| compound | magnetic order, experimental |
|---|---|
| MgSnYb (P-62m, by neutron diffraction, on a powder) | none |
| EuTi0.9Nb0.1O3 (I4/mcm, tetragonal perovskite) | ferromagnetic |
| HoCoSi (Pnma, of the Ho moments, in a conical spiral, at 1.7 K, by neutron diffraction, for Ho) | ferromagnetic |
| GdN (Fm-3m, at 10 K, by SQUID magnetometry, on a film 14 nm thick) | ferromagnetic |
| CeN (Fm-3m, from the magnetic susceptibility) | none |
| NiS (R3m) | none |
| Y3Fe5O12 (Ia-3d, at 10 to 300 K, by inelastic polarised neutron scattering, on a single crystal) | ferrimagnetic |
| VAgP2S6 (P2/c, with only one-dimensional magnetic correlations, by powder diffraction, on a polycrystal) | none |
| Ho2Ru2O7 (Fd-3m, of the Ho moments, with the Ru moments ordered antiferromagnetically, at 0.3 K, by neutron diffraction, on a powder, for Ho) | ferromagnetic |
| Th7Fe3 (P63mc, a Pauli paramagnet, from the magnetic susceptibility) | none |
| Mn3PdN (Pm-3m) | antiferromagnetic |
| EuAl2Ge2 (P-3m1, trigonal CaAl2Si2-type, 6 K) | antiferromagnetic |